Ho3GaS6
Band gap: 3.03 eV

Hg4BiS2Cl5
Band gap: 2.52 eV

BaCu3GaS4
Band gap: 2.2 eV

Rb2Au2Cd2S4
Band gap: 2.81 eV

Li2TeS3
Band gap: 1.95 eV

SnS0.1Se0.9
Band gap: 0.86 eV

La2S3
Band gap: 2.8 eV

MgY2S4
Band gap: 2.38 eV

BaAl2S4
Band gap: 4.1 eV

TlS
Band gap: 0.9 eV